The band gap is 3.05 eV for LiBa2InS4, 4.3 eV for BaPS3, 3.75 eV for Ba2La2Zn(WO6)2, 3.0 eV for Ba3GeS5, 2.62 eV for Cu2BaSiSe4, 1.88 eV for BaZnSnSe4, 2.63 eV for BaCrO4, 1.45 eV for Ba2As2Se5, 1.6 eV for Ba3Ta2Se9 and 6.2 eV for BaB2O4.